For Be13Eu, the band gap is zero.

CdEr2S4 exhibits a band gap of around 1.8 eV.

The valence and conduction bands of CsZnErSe3 are separated by approximately 2.63 eV.

The conduction band of CsZnErTe3 lies around 2.12 eV above its valence band.